The energy gap is 3.7 eV for boron trisulfide, 0 eV for vanadium monoboride, 9.0 eV for boron trioxide (B2O3), 0 eV for ThPd2B2C, 0 eV for PuB2C, 7.42 eV for caesium triborate (CsB3O5), 0 eV for diiron boride (Fe2B), 0 eV for B2OsSc, 5.56 eV for BaZnBO3F and 8.12 eV for NH4Be2BO3F2.